Zn0.92Cd0.08Se exhibits a bandgap of 2.61 eV. $E_g$(Co0.6Zn0.4Fe2O4) = 1.32 eV.